Researchers measured NdCuSb2 (P4/nmm) and found that its unit cell is a = 4.29 Å, c = 10.067 Å, 23.15 Å³ per atom.
Researchers measured TbBO3 (C2/c, powder) and found that its unit cell is a = 11.43 Å, b = 6.604 Å, c = 9.641 Å.
Researchers measured SrSm2Se4 (I-43d) and found that its unit cell is a = 8.931 Å.
When H10C5Cl2O (P21/c, 160 K) is measured, the unit cell is 11.42 Å³ per atom.
When MgGa2O4 (Fd-3m) is measured, the unit cell is a = 8.28 Å.
When C9H3F5 (P-1, 183 K) is measured, the unit cell is 11.31 Å³ per atom.
When ZrAl (Cmcm, polycrystal) is measured, the unit cell is a = 3.359 Å, b = 10.887 Å, c = 4.274 Å.
When Co(IO3)2 (P21, powder) is measured, the unit cell is a = 10.939 Å, b = 5.086 Å, c = 10.933 Å.
When C17H9O (C2, 296 K) is measured, the unit cell is 10.39 Å³ per atom.
When TbZnPO (R-3m) is measured, the unit cell is c = 30.447 Å.
Researchers measured BaMoI4O15 (P21/c, 293 K) and found that its unit cell is 16.14 Å³ per atom.
Researchers measured CdP2 (P41212, tetragonal beta-CdP2) and found that its unit cell is a = 5.277 Å, c = 19.753 Å.
Researchers measured Al3Os2 (I4/mmm) and found that its unit cell is a = 3.106 Å, c = 14.184 Å.
Researchers measured Rb2SiF6 (Fm-3m, 100 K) and found that its unit cell is a = 8.392 Å.
Researchers measured BaClF (P4/nmm) and found that its unit cell is a = 4.394 Å.
Researchers measured CrAgP2S6 (P2/c) and found that its unit cell is 20.32 Å³ per atom.
Researchers measured Ni0.382Fe2.608O4 (Fd-3m, 295 K) and found that its unit cell is a = 8.377 Å.
Researchers measured NaYF4 (P-6) and found that its unit cell is a = 5.974 Å, c = 3.53 Å.
Researchers measured CeInAu (P-62m) and found that its unit cell is a = 7.698 Å, c = 4.256 Å, 24.27 Å³ per atom.
When Sn2PClO4 (Ama2) is measured, the unit cell is a = 13.52 Å, b = 8.673 Å, c = 4.74 Å, 17.37 Å³ per atom.
When Zr3Pd4P3 (Pnma) is measured, the unit cell is b = 3.826 Å.
Researchers measured YbTaO4 (P2/c) and found that its unit cell is 11.96 Å³ per atom.
Researchers measured BaLi2Pb (Pmmn) and found that its unit cell is c = 6.452 Å.
Researchers measured Cs2LiInCl6 (R-3m) and found that its unit cell is a = 7.318 Å, c = 36.24 Å, 28.02 Å³ per atom.
When Ho2Ti3Si4 (P41212) is measured, the unit cell is a = 6.97 Å, c = 12.793 Å, 17.26 Å³ per atom.
Researchers measured Cu0.952Pd0.554Sn (P63/mmc) and found that its unit cell is a = 4.256 Å, c = 5.223 Å.
Researchers measured CsYbS2 (P63/mmc) and found that its unit cell is c = 15.925 Å.
Researchers measured PdS (P42/m) and found that its unit cell is a = 6.429 Å, c = 6.608 Å, 17.07 Å³ per atom.
Researchers measured TlHg3 (Pm-3m) and found that its unit cell is a = 4.624 Å, 24.72 Å³ per atom.
When CuGaCr4S8 (F-43m, powder, cubic breathing pyrochlore (A-site ordered spinel), 35 K) is measured, the unit cell is a = 9.907 Å.
When Eu (Im-3m, 5 K) is measured, the unit cell is a = 4.551 Å, 47.13 Å³ per atom.
Researchers measured Sr4Zn3F14 (Cm, 294 K) and found that its unit cell is 13.49 Å³ per atom.